What is the gap of Cs(SbS2)2? It is 2.05 eV.

E_g(C2H8CdI2N4S2) = 3.83 eV.

The conduction band of Li2SrGeS4 lies 3.75 eV above its valence band.

The accepted value for the gap of GaNb4S8 is about 0.13 eV.

The conduction band of RhAsS lies 1.2 eV above its valence band.

Going from AgTlS2 to Y6Ge2.5S14, the gap rises from 1.1 eV to 1.71 eV.

Cu2GeS1.8Se1.2's gap is around 1.43 eV.

The conduction band of Cu2SrGeS4 lies 2.8 eV above its valence band.

KCu4S2Te has no gap: it is a metal.